Table 4. Band gap of some solids
Material	Eg (eV)
LaZn	0
Zn	0
BaZn(SeO₃)₂	3.8
ZnGa₆Pb₅S₁₅	2.32